Measured properties

compound & method & value [%] \\
\hline
C (Fd-3m): Share of ion-implanted Li atoms that occupy tetrahedral interstitial sites in diamond rather than replacing carbon, uncertainty 5 percentage points, unchanged for implantation between 100 and 900 K & experiment & 40 \\
Al2O3 (R-3c, surface, (0001) face, corundum (alpha)): inward contraction of first interlayer spacing relative to bulk, Al termination; printed as positive inward value & experiment & 63 \\
CsPb2Cl5 (I4/mcm): Relative decrease in the thickness along c of the Pb-Cl layer (face-sharing PbCl8 prisms) from atmospheric pressure to a hydrostatic pressure of about 4.2 GPa; positive means thinner & experiment & 1.95 \\
GeTe (R3m, powder): Approximate total relative increase of the unit-cell volume on warming from 25 K to 300 K in rhombohedral GeTe with 50% of the Te replaced by Se (about 0.8% in pure GeTe) & experiment & 0.6 \\
Ta2NiS5 (Cmcm, 15 K): Relative frequency increase of the second B2g Raman mode of Ta2NiS5 (16.49 meV unstrained, 17.05 meV strained) under 0.25% uniaxial, not biaxial, tensile strain along the a axis in the (010) plane, at 15 K (positive means hardening) & experiment & 3.4 \\
GeTe (R3m, powder): Approximate total relative increase of the unit-cell volume on warming from 25 K to 300 K in rhombohedral GeTe with 20% of the Te replaced by Se (about 0.8% in pure GeTe) & experiment & 0.6 \\
Ba (Im-3m, 295 K): Approximate amount by which the isothermal bulk modulus of bcc Ba, compressed to 10 kbar at 295 K, lies below the 0 K bulk modulus at the same volume (positive means softer when warm) & experiment & 3 \\
Si (Ia-3): Volume increase when rhombohedral R8 silicon (Si-XII) turns into cubic BC8 silicon (Si-III) as the pressure is lowered through about 2 GPa (positive: BC8 has the larger volume) & experiment & 2.1 \\
CsCl (Pm-3m): Approximate increase in volume when CsCl changes from the CsCl-type to the rocksalt structure on heating, at about 469 degC and ambient pressure (positive means rocksalt is larger) & experiment & 16 \\
Al (Fm-3m): Relative change in atomic volume when Al goes from fcc to hcp at about 198-240 GPa under static compression (negative means hcp is denser) & experiment & -1 \\
TiO2 (P21/c, powder): Amount by which baddeleyite-type (P21/c) TiO2 is denser than rutile at ambient pressure, relative to rutile; positive means baddeleyite is denser. The baddeleyite cell is extrapolated to zero pressure from high-pressure data & experiment & 11 \\
TaTe4Ir (Pmn21, 295 K): Contraction of the stacking-axis lattice constant c of TaIrTe4 between ambient pressure and 23.3 GPa of quasi-hydrostatic pressure (not biaxial strain), relative to the ambient value; positive means shorter & experiment & 10.2 \\